The conduction band of AgYSiS4 lies 3.18 eV above its valence band.

For yttrium manganite, $E_g$ = 1.28 eV.